The bandgap of Cs4MnSb2Cl12 is 2.98 eV. $E_g$(Cs3Sb0.26Bi1.74Cl9) = 2.95 eV. KZn2BO3Cl2 possesses a bandgap of 6.39 eV. Cd2P3Cl is known to have a bandgap of 1.87 eV.